CaMgSi
Bandgap: 0.26 eV

KCa2Fe4As4F2
Bandgap: 0 eV